| Material | Eg (eV) |
|---|---|
| Ba₂Cr₄GeSe₁₀ | 0.64 |
| Al0.08In1.92Se3 | 1.8 |